Experimental results

Q: What core-level binding energy has been measured for GdNi (Cmcm, for the 2p3/2 line, counted from the Fermi level, at 80 K, by hard x-ray photoemission, on a polycrystal, for Ni)?
A: 852.78 eV.

Q: What core-level binding energy has been measured for MnP (Pnma, for the 2p3/2 line, counted from the Fermi level, by x-ray photoemission, on a polycrystal, for P)?
A: 129.2 eV.